The band gap in strontium magnesium molybdenum oxide amounts to around 2.7 eV.

SrOs₄As₁₂ is a metallic conductor, and has no band gap.

For SrSi₆N₈, Eg = 3.6 eV.

The valence and conduction bands of Sr₃SiO are separated by about 0.84 eV.